Band gap
- La4InSbS9: 2.07 eV
- LaBS3: 3.18 eV
- LaF3: 9.7 eV
- LaNi2P2: 0 eV
- LaMg6Ga6S16: 3.0 eV
- La4Ti3O12: 3.9 eV